{"formula": "SrPt4P6 (C2/c)", "source": "experimental", "unit cell": "c = 11.428 Å"}
{"formula": "SrOs4Sb12 (Im-3, powder)", "source": "experimental", "unit cell": "a = 9.331 Å"}
{"formula": "LiVSi2O6 (C2/c, powder, 295 K)", "source": "experimental", "unit cell": "a = 9.657 Å, b = 8.623 Å, c = 5.287 Å"}
{"formula": "K3Hg3S2Cl5O6 (Pnma)", "source": "experimental", "unit cell": "a = 22.158 Å, b = 5.974 Å, c = 12.249 Å"}
{"formula": "ZrSe2 (P-3m1, powder, 1T trigonal)", "source": "experimental", "unit cell": "a = 3.771 Å, c = 6.128 Å"}
{"formula": "CsNpCuS3 (Cmcm, 100 K)", "source": "experimental", "unit cell": "a = 3.964 Å, b = 15.162 Å, c = 10.203 Å"}
{"formula": "CeRhBi (Pnma, orthorhombic TiNiSi-type)", "source": "experimental", "unit cell": "a = 7.431 Å, b = 4.727 Å, c = 7.991 Å"}
{"formula": "CsDyS2 (P63/mmc)", "source": "experimental", "unit cell": "a = 4.059 Å"}
{"formula": "Sr2NiWO6 (I4/m, powder, 292 K)", "source": "experimental", "unit cell": "a = 5.564 Å, c = 7.902 Å"}
{"formula": "RbTiAsO5 (Pna21, 10 K)", "source": "experimental", "unit cell": "a = 13.218 Å, b = 6.65 Å, c = 10.761 Å, 14.78 Å³ per atom"}
{"formula": "Fe4O5 (Cmcm, Fe4O5-I, CaFe3O5-type orthorhombic, 293 K)", "source": "experimental", "unit cell": "a = 2.892 Å, b = 9.798 Å, c = 12.583 Å"}
{"formula": "H4C3N2Cl (C2/m, 293 K)", "source": "experimental", "unit cell": "11.60 Å³ per atom"}